The conduction band of Ba2InO3F lies about 4.28 eV above its valence band.

BaZrS3 is a semiconductor whose energy gap is 1.81 eV.

How wide is the energy gap in Ba0.6Sr0.4TiO3? It's around 3.1 eV.

Ba3N is a metallic conductor, and has no energy gap.

With an energy gap of 0.41 eV, BaMn2Sb2 is a narrow-gap material.

For BaScCuS3, E_g = 2.06 eV.

How wide is the energy gap in BaGdCuSe3? It's 1.96 eV.

For CsBaAsS4, the energy gap is about 2.91 eV.

What is the energy gap of Ba3Lu4O9? It is approximately 5.64 eV.

Consider NaBa4Ge3S10Cl, which has an energy gap of around 3.49 eV.